{"formula": "ZnO (P63mc, film, (0001) face)", "source": "experimental", "work function [eV]": 3.85}
{"formula": "Os (P63/mmc)", "source": "experimental", "work function [eV]": 4.83}
{"formula": "Ir (Fm-3m, surface, (111) face, fcc)", "source": "experimental", "work function [eV]": 5.7}
{"formula": "ZnO (P63mc, surface, (10-10) face, wurtzite, 100 K)", "source": "experimental", "work function [eV]": 4.5}
{"formula": "La0.6Sr0.4B6 (Pm-3m)", "source": "experimental", "work function [eV]": 2.573}
{"formula": "BiTeCl (P63mc, surface, (001) face, 300 K)", "source": "experimental", "work function [eV]": 4.5}
{"formula": "Ir (Fm-3m, surface, (111) face)", "source": "experimental", "work function [eV]": 5.79}
{"formula": "CsSnCl3 (Pm-3m, film)", "source": "experimental", "work function [eV]": 4.97}
{"formula": "Fe3O4 (Fd-3m, surface, (100) face, inverse spinel)", "source": "experimental", "work function [eV]": 5.2}
{"formula": "Pt (Fm-3m, (100) face)", "source": "experimental", "work function [eV]": 5.82}
{"formula": "Ba (Im-3m)", "source": "experimental", "work function [eV]": 2.53}
{"formula": "Au (Fm-3m, surface, 300 K)", "source": "experimental", "work function [eV]": 5.3}